Reported measurements

formula & method & value [eV] \\
\hline
GaP (F-43m, 10 K): Excited Fe2+(5T2) level of dilute Fe in GaP, above the valence-band top: onset of the second, Fe3+ to Fe2+(5T2), photoionization absorption at about 10 K & experiment & 1.23 \\